Ca3Co4Sn13 has a band gap of 0 eV. It is a metal.

$E_g$(Na2Ca2(CO3)3) = 6.05 eV.